| Material | Band gap (eV) |
|---|---|
| tricalcium divanadate | 3.55 |
| magnesium dititanate (MgTi₂O₅) | 3.6 |
| SrLa₄Ti₄O₁₅ | 3.82 |
| cadmium gallium oxide (CdGa₂O₄) | 3.5 |
| ScCuCa0.05O2 | 3.93 |
| FeZnMo₃O₈ | 1.2 |